Li3GaP2 is a semiconductor with a band gap of 2.18 eV.

The valence and conduction bands of In3GaAs4 are separated by 0.57 eV.

How wide is the band gap in Ga0.6In0.4Sb? It's 0.4 eV.

UCoGa5 is a metallic conductor, and has no band gap.

GaTe has a band gap of approximately 1.66 eV.

MnGa4 has no band gap: it is a metal.